| Material | Band gap (eV) |
|---|---|
| Cu2ZnSn0.1Ge0.9S4 | 2.2 |
| EuCu₅ | 0 |